Laboratory data

[experimental] PuPd3 (Pm-3m, polycrystal): unit cell = a = 4.111 Å
[experimental] Sb (Cmce, film, 1 layer, 295 K): unit cell = c = 4.86 Å